The bandgap is 0 eV for LaFe4P12, 2.21 eV for GdFeO3, 0.85 eV for FeSi2, 0.42 eV for FeGa2.724Al0.276, 0 eV for FeB, 2.7 eV for GaFeO3, 2.1 eV for Fe(IO3)3, 1.83 eV for CaFeSeO (Pnma), 0.06 eV for FeSi and 0 eV for YFe2Ge2.